Experimental results

Experiments find that SnGeS3 (P21/c) has a melting point of 882 K.